{"formula": "AgCl (Fm-3m): Solubility limit of AgI in rock-salt AgCl: upper end of the single-phase range in the measured AgCl-AgI phase diagram, beyond which wurtzite AgI separates (temperature not stated in the abstract)", "source": "lab-measured", "value [mol% AgI]": 7}